Cobalt ditelluride is metallic, so its band gap is 0 eV. CoLa3 has no band gap: it is a metal. Co2MnGe is metallic, so its band gap is 0 eV. With a band gap of 3.5 eV, Sr2Co(BO3)2 is a wide-gap material. How wide is the band gap in cobalt antimony sulfide (CoSbS)? It's approximately 0.69 eV. Ba2CoO2Ag2Se2 is known to have a band gap of around 1.49 eV. CoSn has a band gap of 0 eV. It is a metal. The accepted value for the band gap of cobaltic oxide is 1.8 eV. TiCo is metallic, so its band gap is 0 eV. Cobalt triantimonide (CoSb3) has a band gap of around 0.23 eV.